composition, source, unit cell
"MnAs (P63/mmc, powder, hexagonal NiAs-type (alpha), 298 K)", lab-measured, "a = 3.721 Å, c = 5.705 Å"
Tm3Mn3Ga2Si (P-62m), lab-measured, "a = 6.875 Å, c = 4.189 Å, 19.05 Å³ per atom"